CeAl3 is a metal, with no gap.

V3Al has a gap of 0 eV. It is a metal.

Going from CuAlTe2 to Gd3Ga3Al2O12, the gap rises from 2.06 eV to 5.96 eV.

LaAlO3 is known to have a gap of around 5.6 eV.

For Ba8Al2IrO14, the gap is 0.7 eV.